Experimental results

By experiment, one obtains for UGe3 (Pm-3m) a unit cell of a = 4.21 Å, 18.6 Å³ per atom.

Measurements on Zn0.844Mg0.156O (P63mc) yield a unit cell of a = 3.25 Å, c = 5.19 Å.

Measurements on Li3N (P6/mmm) yield a unit cell of a = 3.68 Å, c = 3.88 Å, 11.4 Å³ per atom.

By experiment, one obtains for NiAs2 (Pa-3) a unit cell of a = 5.77 Å.

By experiment, one obtains for CaTiGeO5 (P21/c, 293 K) a unit cell of a = 6.65 Å.

By experiment, one obtains for Tb4RhIn (F-43m) a unit cell of a = 13.6 Å.

Measurements on Co3Sn0.8In1.2S2 (R-3m) yield a unit cell of a = 5.32 Å, c = 13.54 Å.

By experiment, one obtains for GdCu4Al8 (I4/mmm) a unit cell of a = 8.75 Å, c = 5.15 Å.